| Crystal | Eg (eV) |
|---|---|
| manganese(II) metavanadate (MnV2O6) | 1.31 |
| manganese(II) oxide (MnO) | 3.6 |
| MnTa4S8 | 0 |
| copper manganese tin selenide (Cu2MnSnSe4) | 0.88 |
| La2MnNiO6 | 1.4 |
| PrMnO3 | 1.0 |
| Cd0.95Mn0.05Te | 1.66 |
| Cs2MnP2Se6 | 2.19 |
| BiMn2O5 | 1.2 |
| manganese monogermanide (MnGe) | 0 |